$E_g$(Tl0.9In0.9Sn0.1Se2) = 1.66 eV.

For Sn1.03Te, the bandgap is about 0.21 eV.